| Material | Band gap (eV) |
|---|---|
| SrP2 | 1.3 |
| Sr3Sc2Cu2Se2O5 | 2.9 |
| strontium boride | 1.0 |
| Sr2NiTeO6 | 3.71 |